WO2Cl2 is a semiconductor with a bandgap of 2.8 eV.

With a bandgap of around 3.12 eV, Ag2ZrF2(SeO3)2 is a wide-gap material.

The bandgap of SrPbO3 is around 1.76 eV.

Tb2O3 exhibits a bandgap of 3.8 eV.

E_g(AgInO2) = 1.92 eV.

Consider NiOOH, which has a bandgap of approximately 1.75 eV.

The bandgap of H2O is 7.4 eV.

Ca2MgSi2O7 is an insulator whose bandgap is about 7.0 eV.

InBO3 (E_g = 5.3 eV) is an insulator.

Sr2TaInO6's bandgap is approximately 3.84 eV.